How wide is the energy gap in BaLa2ZnO5? It's around 4.7 eV. The energy gap of LaCuSb2 is 0 eV, as it is metallic.